KMnF3 (I4/mcm): Fractional fall of the cubic-to-tetragonal (MnF6 octahedral rotation) structural transition temperature per unit Rb fraction x in K1-xRbxMnF3: the coefficient k in the approximate law Tc(x) = Tc(0)(1 - k x), with Tc(0) = 184 K, valid for x up to 0.15. Positive means Rb lowers the transition temperature by measurement -> value 2 fraction of Tc(0) per unit x